Values from experiment

C11H13NO6Zn (P1, 100 K) by measurement -> unit cell 10.45 Å³ per atom
HfAl0.96Zn2.04 (Pm-3m) by measurement -> unit cell a = 4.037 Å
Fe0.33VSe2 (P-3m1, powder, 1T, Fe randomly on octahedral interlayer sites) by measurement -> unit cell a = 3.365 Å, c = 6.056 Å
C2SeS2N2 (Pnma) by measurement -> unit cell a = 9.87 Å, b = 13.03 Å, c = 4.44 Å, 20.39 Å³ per atom